| Crystal | Band gap (eV) |
|---|---|
| RbBiGeS4 | 2.23 |
| La5Ge3 | 0 |
| Li2BaGeSe4 | 2.4 |
| V2GeN | 0 |